Mg2In has no bandgap: it is a metal. Zn0.95Mg0.05O possesses a bandgap of 3.26 eV. MgGa2Se4 (I-4) (Eg = 2.96 eV) is a semiconductor. Cesium magnesium iodide possesses a bandgap of 4.8 eV. How wide is the bandgap in MgZn3Te4? It's 2.4 eV. The bandgap of calcium magnesium nitride is around 3.2 eV.